How wide is the energy gap in AgBi(PS₃)₂? It's approximately 1.7 eV.

It takes about 1.1 eV to lift an electron across the energy gap of bismuth disulfide (BiS₂).

Palladium monosulfide is known to have an energy gap of 1.6 eV.

Take the energy gap of chromium sesquisulfide to be around 0.9 eV.

Cu₃BiS₃ is known to have an energy gap of 1.2 eV.

The energy gap of thallium monosulfide (TlS) is around 0.9 eV.

With an energy gap of approximately 1.65 eV, Ba₃FeS₄Cl is a semiconductor.

It takes 2.78 eV to lift an electron across the energy gap of Ba₂Sb₂O₂S₃.

Pb₇S₂Br₁₀ and SrCdGeS₄ have energy gaps of 2.0 and 2.6 eV, respectively.